The band gap is 0.2 eV for YCrB₄, 1.82 eV for boron monoarsenide, 0 eV for LuRuB₂, 1.96 eV for Ga0.997B0.003Se, 10.1 eV for lithium tetraborate (Li₂B₄O₇), 0 eV for B₄Rh₄Th, 0 eV for CeRu₃B₂, 0 eV for Li₂Pd₃B, 2.09 eV for B4.3C and 0 eV for B₄Ru₄Sc.